Some typical values of the bandgap are 0.26 eV for La2CoIrO6, 0 eV for Ir3Lu, 2.4 eV for TiIrSb and 0 eV for Ir2Ga9.